Some typical values of the energy gap are 0 eV for Ta₇Fe₃B₈, 0.13 eV for CeFe₄P₁₂, 0 eV for AlFe, 0 eV for YbFe₂Al₁₀, 2.08 eV for ferrous niobate, 0.68 eV for TlFeSe₂, 2.21 eV for gadolinium orthoferrite (GdFeO₃), 0 eV for SrFe₂P₂, 0 eV for elemental iron (Fe) and 0 eV for BaFe₂Al₉.